Table 6. Band gap of some solids
Material	E_g (eV)
Ba4In8Sb16	0.1
barium oxide	4.0
BaSrTa2(NO2)2	1.95
barium chromate(VI)	2.63
BaGa2SiSe6	2.88
BaGeOS2	4.43